AgBi has no gap: it is a metal. Another example is GeBi₄Te₇, with a gap of approximately 0.21 eV. RbBiGeS₄ has a gap of 2.23 eV. Bi₅O₇I is a semiconductor with a gap of 2.59 eV. Ba₂Bi₃ is a metal, with no gap. Bi₂Ti₂O₇ is known to have a gap of 3.0 eV. Bi₂Pd is metallic, so its gap is 0 eV. Bi₂K has no gap: it is a metal. BaZr0.999Bi0.001O3 possesses a gap of 4.9 eV. E_g(BaBiTe₃) = 0.26 eV.